For LaBrC, the band gap is zero. The valence and conduction bands of K2PdC2 are separated by about 2.55 eV. What is the band gap of Y2C2Br2? It has none, as it is a metal. Consider C16H24Cl4CuN2, which has a band gap of approximately 2.53 eV. Dithorium tricarbide has no band gap: it is a metal. LaPd2B2C is metallic, so its band gap is 0 eV. NaH4C3N3O4 (Eg = 5.06 eV) is an insulator. C28H20F4N6 possesses a band gap of 0.81 eV. The valence and conduction bands of Bi2O2NCN are separated by 1.8 eV. For cysteine (C3H7NO2S), the band gap is around 4.68 eV.